The gap of KAg₃Se₂ (1.0 eV) is narrower than that of SrGeOSe₂ (3.16 eV). Pb₂P₂Se₆ has a wider gap (1.88 eV) than RhSeCl (1.4 eV). NaK₃Sn₃Se₈ has a 2.2 eV gap. With a gap of 1.27 eV, Cu2ZnSnS1.84Se2.16 is a semiconductor.